Reported measurements

## Ba2AgSi3 (Fddd, film, 295 K)
Experimental results
highest zone-centre phonon: 410.4 cm⁻¹

## CoPS3 (C2/m, at room temperature, by Raman spectroscopy, on a single crystal)
Experimental results
highest zone-centre phonon: 584 cm⁻¹